CsHgYSe3 is known to have a band gap of about 2.54 eV.

Pt2Si2Y has a band gap of 0 eV. It is a metal.

For YFe2Ge2, the band gap is zero.

LaS3Y is known to have a band gap of 2.0 eV.

For YBa2Cu3O6, the band gap is 1.7 eV.

How wide is the band gap in CsZnYSe3? It's about 2.41 eV.